| Crystal | E_g (eV) |
|---|---|
| Ge₅Ir₃La₂ | 0 |
| Y₂Ir₂O₇ | 0.4 |
| SrIr₂ | 0 |
| Pr₃IrO₇ | 0.5 |